The accepted value for the band gap of Hg₄BiSe₂Cl₅ is about 2.53 eV.

The band gap in Cd₄HgTe₅ amounts to 1.05 eV.